Sn3N4 and Th3N4 have band gaps of 1.55 and 1.7 eV, respectively. The accepted value for the band gap of Mg3N2 is 2.8 eV. Take the band gap of Li3N to be 2.2 eV.